Bandgap
- Ca2.5Sr0.5Ti2O7: 3.9 eV
- Ca₂InN: 0 eV
- CaSnN₂: 2.3 eV
- CaI₂: 6.0 eV
- Ca6As1.01Sb0.99N2: 1.5 eV
- CaMnO₃: 1.55 eV
- Ca₄Bi₆O₁₃: 2.82 eV
- CaFe₄Sb₁₂: 0 eV
- Ca₅In₂Sb₆: 0.64 eV
- CaAs₃: 0.17 eV